Laboratory data

As measured, CsUSeClO5 (P21/c, 296 K) is found to have a unit cell of 21.40 Å³ per atom.
LiSn4Ru (I4/mcm) was studied experimentally, and its unit cell equals a = 6.626 Å, c = 11.17 Å, 20.43 Å³ per atom.
Bi7Te3 (R-3m, powder) was studied experimentally, and its unit cell equals a = 4.473 Å.
Ti3Nb (Cmcm) was studied experimentally, and its unit cell equals a = 3.19 Å, b = 4.8 Å, c = 4.64 Å.
As measured, BaH7C3S3N3O3 (P21/c, 173 K) is found to have a unit cell of 12.47 Å³ per atom.
As measured, Mg2SiO4 (Pnma, 295 K) is found to have a unit cell of a = 10.213 Å, b = 5.985 Å, c = 4.752 Å, 10.37 Å³ per atom.
SrMnFeBiO6 (R-3c, 300 K) was studied experimentally, and its unit cell equals a = 5.482 Å, c = 13.411 Å.
Ce(SiPd)2 (I4/mmm, powder, 293 K) was studied experimentally, and its unit cell equals a = 4.239 Å, c = 9.889 Å.